Reported measurements

[experimental] CeSiO4 (I41/amd, powder, 298 to 1138 K): linear thermal expansion coefficient = 4.83 10⁻⁶/K
[experimental] V2Cu2O7 (C2/c, along b, 295 to 848 K): linear thermal expansion coefficient = 15.7 10⁻⁶/K
[experimental] Ca1.017Mg0.916Fe0.070Mn0.006Zn0.001Si0.995O4 (Pnma, along b, 298 K): linear thermal expansion coefficient = 10.3 10⁻⁶/K
[experimental] Sc0.9Yb0.1BO3 (R-3c, in the basal plane, 303 to 774 K): linear thermal expansion coefficient = 1.05 10⁻⁶/K
[experimental] LaVO4 (P21/c, powder, 303 to 1173 K): linear thermal expansion coefficient = 9.74 10⁻⁶/K
[experimental] Sb2O3 (Pccn, powder, along a, 300 K): linear thermal expansion coefficient = 15.9 10⁻⁶/K
[experimental] CoH2SO5 (C2/c, along a, 293 K): linear thermal expansion coefficient = 42.8 10⁻⁶/K
[experimental] Zr2Co0.063Ni0.937 (I4/mcm, along c, 303 to 573 K): linear thermal expansion coefficient = 12 10⁻⁶/K
[experimental] Ag2S (P21/c, powder, monoclinic acanthite (alpha), 300 K): linear thermal expansion coefficient = 18.6 10⁻⁶/K
[experimental] UCoAl (P-62m, along c, 300 K): linear thermal expansion coefficient = 6 10⁻⁶/K
[experimental] BeO (P63mc, polycrystal, 293 K): linear thermal expansion coefficient = 5.5 10⁻⁶/K
[experimental] LaVO4 (P21/c, powder, monazite type, along b, 303 to 1173 K): linear thermal expansion coefficient = 6.08 10⁻⁶/K
[experimental] SrTiO3 (Pm-3m, 295 K): linear thermal expansion coefficient = 9.4 10⁻⁶/K
[experimental] Zr8CoNi3 (I4/mcm, along c, 303 to 573 K): linear thermal expansion coefficient = 15 10⁻⁶/K
[experimental] CaWO4 (I41/a, powder, along c, 298 to 1273 K): linear thermal expansion coefficient = 21.4 10⁻⁶/K
[experimental] Mo (Im-3m, 298 K): linear thermal expansion coefficient = 4.8 10⁻⁶/K
[experimental] Ca2MgSi2O7 (P-421m, powder, 273 K): linear thermal expansion coefficient = 8.3 10⁻⁶/K
[experimental] Ti (P6/mmm, polycrystal, 300 K): linear thermal expansion coefficient = 8.36 10⁻⁶/K
[experimental] Mo0.813V0.187 (Im-3m, 310 to 1273 K): linear thermal expansion coefficient = 6.803 10⁻⁶/K
[experimental] Al1.977Fe0.028Si0.995O5 (Pnma, along c, 273 K): linear thermal expansion coefficient = 2.1 10⁻⁶/K
[experimental] VC0.88 (Fm-3m, 100% dense, 296 to 1273 K): linear thermal expansion coefficient = 7.07 10⁻⁶/K
[experimental] KY(WO4)2 (C2/c, powder, along b, 298 to 773 K): linear thermal expansion coefficient = 1.9 10⁻⁶/K
[experimental] HgS (P3121, in the basal plane, 293 to 473 K): linear thermal expansion coefficient = 18.1 10⁻⁶/K
[experimental] Nb (Im-3m, 295 K): linear thermal expansion coefficient = 7.1 10⁻⁶/K